What is the forbidden gap of CeMgZn2? It has none, as it is a metal. Li2MgSnSe4 has a forbidden gap of approximately 2.62 eV. The conduction band of CaMgZnN2 lies 2.45 eV above its valence band. Trimagnesium diantimonide is characterized by a forbidden gap of around 0.82 eV.